For Rb₃AuP₂Se₈, Eg = 2.22 eV.

What is the gap of Ce₃Sb₄Au₃? It is 0.07 eV.

AuIn is metallic, so its gap is 0 eV.

AuTl is a metal (Eg = 0 eV).